[lab-measured] Nb (Im-3m, bcc, tunnelling): electron–phonon coupling constant = 1.04
[lab-measured] TaC (Fm-3m, powder, rock salt, McMillan): electron–phonon coupling constant = 0.65
[lab-measured] Ta0.9W0.1Se2 (R3m, 3-layer polytype, McMillan): electron–phonon coupling constant = 0.61
[lab-measured] Mo0.9Re0.1 (Im-3m, McMillan): electron–phonon coupling constant = 0.508
[lab-measured] BaGe3 (P63/mmc, polycrystal, McMillan): electron–phonon coupling constant = 0.71
[lab-measured] Re0.77Mo0.23 (I-43m, McMillan): electron–phonon coupling constant = 0.76
[lab-measured] LaIrSi3 (I4mm, ceramic, BaNiSn3-type tetragonal, McMillan): electron–phonon coupling constant = 0.41
[lab-measured] ThMo2Si2C (P4/mmm, polycrystal, McMillan): electron–phonon coupling constant = 0.49
[lab-measured] V2.8Co0.2Si (Pm-3n, A15 cubic, McMillan): electron–phonon coupling constant = 0.72
[lab-measured] HfOs2 (P63/mmc, polycrystal, McMillan): electron–phonon coupling constant = 0.53
[lab-measured] YB6 (Pm-3m, by the Allen–Dynes form of McMillan's formula, from the heat capacity's jump, on a single crystal): electron–phonon coupling constant = 1.01
[lab-measured] Nb0.58Mo0.42 (Im-3m, McMillan): electron–phonon coupling constant = 0.376
[lab-measured] LaSnRh (P-62m, McMillan): electron–phonon coupling constant = 0.47
[lab-measured] CaRh2 (Fd-3m, polycrystal, McMillan): electron–phonon coupling constant = 0.63
[lab-measured] Nb0.9Mo0.1 (Im-3m, McMillan): electron–phonon coupling constant = 0.669
[lab-measured] WS2 (C2/m, powder, McMillan): electron–phonon coupling constant = 0.9
[lab-measured] Re0.5W0.5C (Fm-3m, rocksalt, McMillan): electron–phonon coupling constant = 0.571
[lab-measured] Sn4Ir (I41/acd, by McMillan's formula from the critical temperature, on a single crystal): electron–phonon coupling constant = 0.46
[lab-measured] NbSnNi2 (Fm-3m, McMillan): electron–phonon coupling constant = 0.61
[lab-measured] Nb4.77Te4 (I4/m, McMillan): electron–phonon coupling constant = 0.44
[lab-measured] Mo3Sb7 (Im-3m, polycrystal, McMillan): electron–phonon coupling constant = 0.57
[lab-measured] Lu1.00Ni0.68Si3.13 (Cmmm, McMillan): electron–phonon coupling constant = 0.44
[lab-measured] Zr4Rh2O (Fd-3m, polycrystal, McMillan): electron–phonon coupling constant = 0.73
[lab-measured] Nb20.4Ru5.7Ge3.9 (P42/mnm, sigma phase (CrFe type), McMillan): electron–phonon coupling constant = 0.49
[lab-measured] La3Se4 (I-43d, McMillan): electron–phonon coupling constant = 0.87
[lab-measured] LiTi2O4 (Fd-3m, polycrystal, McMillan): electron–phonon coupling constant = 0.64
[lab-measured] ZrPd2Al (Fm-3m, polycrystal, McMillan): electron–phonon coupling constant = 0.65